Band gap
- Zr4Rh2O: 0 eV
- NaLa(WO4)2: 4.07 eV
- La2CoIrO6: 0.26 eV
- Ce2TeO2: 2.1 eV
- Nd2Hf2O7: 5.0 eV
- YAl3(BO3)4: 7.5 eV
- KTiAsO5: 3.29 eV
- Ga2O3 (β): 4.85 eV
- Gd2SO2: 4.6 eV
- SrCrO4: 2.44 eV